The valence and conduction bands of CsNbWO6 are separated by 3.5 eV.

Rh2O3 (I) and BaCrO4 have band gaps of 1.4 and 2.63 eV, respectively.

Rb0.25WO3 is a metal (E_g = 0 eV).

The valence and conduction bands of Cu6Ge6O24H12 are separated by 3.76 eV.

How wide is the band gap in MgGeO3? It's 5.68 eV.